Values from experiment

| formula | superconducting temperature [K], measured |
|---|---|
| CuSe2 (Pa-3, by resistivity and specific heat, on a single crystal) | 2.4 |
| OsSiZr (Pnma, roughly) | 1.7 |
| BaPd2As2 (I4/mmm, by resistivity and magnetic susceptibility, on a single crystal) | 3.85 |
| Sc6RhTe2 (P-62m, roughly) | 2 |
| La7Ir3 (P63mc, by heat capacity, on a single crystal) | 2.37 |
| Ga9Rh2 (Pc) | 1.9 |
| SrSnP (P4/nmm, by heat capacity, on a single crystal) | 2.3 |
| HfRuP (P-62m, the upper end of a transition 1.6 K wide, by ac magnetic susceptibility, on a sintered polycrystal) | 12.7 |
| TaC (Fm-3m, by magnetic susceptibility, on a powder) | 10.3 |
| MoPRu (Pnma) | 15.5 |
| CaRbFe4As4 (P4/mmm, roughly, by electrical resistivity, on a single crystal) | 35 |
| Ge5Ir3La2 (Ibam, by resistivity, susceptibility and heat capacity, on a polycrystal) | 1.8 |
| YPd2Si2 (I4/mmm) | 0.46 |
| CaSi2 (I41/amd) | 1.58 |
| Mo3P (I-42m, by resistivity, magnetisation and heat capacity, on a polycrystal) | 5.5 |
| Sr3B6Rh8 (Fmmm) | 3.4 |